barium pyrovanadate
Band gap: 3.09 eV

KBa2Ta3O10
Band gap: 3.5 eV

barium monoselenide
Band gap: 3.7 eV

barium calcium tungstate (Ba2CaWO6)
Band gap: 3.6 eV

BaIn2Se4
Band gap: 2.62 eV

Ba2Hf0.96Zr1.04S6
Band gap: 1.92 eV